SrSn(PO4)2
Band gap: 3.76 eV

CsBe2BO3F2
Band gap: 8.23 eV

Sr3V2O8
Band gap: 3.75 eV

Ca2NiOsO6
Band gap: 0.33 eV